LuRh₅
Band gap: 0 eV

La₃LuSe₆
Band gap: 1.26 eV